Experimental results

Na0.50Mn0.5Co0.5O2 (P63/mmc, P2-type layered, 300 K) by measurement -> unit cell a = 2.825 Å, c = 11.206 Å
K3CrC6N6 (P-1) by measurement -> unit cell 18.93 Å³ per atom